Measured properties

WS2 (P63/mmc, 300 K): B exciton, direct transition at K | experimental | value 36 meV/GPa
PbWO4 (I41/a, scheelite): optical gap, linear from 1 bar to 6.1 GPa | experimental | value -71 meV/GPa
AlN (P63mc, 4-layer polytype, 10 K): Fall in the free-exciton (band-edge) emission energy of AlN per GPa of tensile biaxial stress in the (0001) plane, at 10 K; a positive value means that tension lowers the gap and compression raises it | experimental | value 45 meV/GPa
YVO4 (I41/a): Linear pressure coefficient dEg/dP of the direct band gap (Urbach fit to the absorption edge) of scheelite-type YVO4 under hydrostatic compression, from the zircon-to-scheelite transition near 7.5 GPa up to at most 20 GPa; negative means that the gap narrows as pressure rises | experimental | value -6.3 meV/GPa
EuS (Fm-3m, powder, NaCl-type (B1), 300 K): optical gap, 13.5 to 21.5 GPa | experimental | value -32 meV/GPa
SrCrO4 (P21/c, monazite-type): dEg/dP of indirect gap, linear fit | experimental | value 17 meV/GPa
ZnO (P63mc): Hydrostatic pressure coefficient dE/dP of the B gap (second valence band to conduction band, about 7 meV above the fundamental gap) of wurtzite ZnO; positive means it widens under compression | experimental | value 25.3 meV/GPa
Cd(GaS2)2 (I-4): Pressure coefficient dEg/dP of the direct band gap of CdGa2S4 under hydrostatic (not uniaxial) compression, from a linear fit below 3 GPa; positive means the gap widens on compression (uncertainty 6 meV/GPa) | experimental | value 81 meV/GPa
LuH2 (Fm-3m): Pressure coefficient of the screened plasma energy (the reflectivity plasma edge, near 750 nm at ambient pressure; not the unscreened Drude value), linear fit under compression within 0 to about 14 GPa; positive means the edge moves to higher energy as pressure rises (sample 2 of 3) | experimental | value 12.6 meV/GPa
SrCrO4 (P21/c): pressure coefficient of the band gap, dEg/dP | experimental | value 17 meV/GPa
NiWO4 (P2/c, powder): Slope dEg/dP of the fundamental band gap of wolframite NiWO4 (3.00 eV at zero pressure, taken as indirect) under hydrostatic, not uniaxial, pressure; linear fit from 0 to 20 GPa, uncertainty 1 meV/GPa. Negative means the gap narrows on compression | experimental | value -13 meV/GPa
GaN (P63mc, film): Linear hydrostatic pressure coefficient dEg/dp of the band gap of free-standing wurtzite GaN, from photoluminescence (positive: the gap widens under compression) | experimental | value 41.4 meV/GPa